The gap of RhSi3Th is 0 eV, as it is metallic.

Rhodium sesquisulfide (Rh2S3) is known to have a gap of 0.8 eV.

CuRhO2 is characterized by a gap of 1.9 eV.

Rh2Sr is metallic, so its gap is 0 eV.

Rhodium diselenide (RhSe2) exhibits a gap of 0.6 eV.

Mo0.8Rh0.2 is a metallic conductor, and has no gap.

CeRhSn has no gap: it is a metal.

HfRh3 is a metallic conductor, and has no gap.

Zr75Rh25 has no gap: it is a metal.

How wide is the gap in rhodium(III) iodide (RhI3)? It's 1.2 eV.